Table 2. Bandgap of some solids
Material	Eg (eV)
CuGaSSe	2.08
CuIn5Te8	0.94
RbTb2CuSe4	1.62
Cu2SrGeS4	2.8
Cu2ZnGeSe4	1.63
Cu1.96Zn0.99Ge0.28Si0.74Se4	1.86